Cr5Si3 is a metallic conductor, and has no gap.

Consider Mg2Ge0.4Si0.6, which has a gap of approximately 0.75 eV.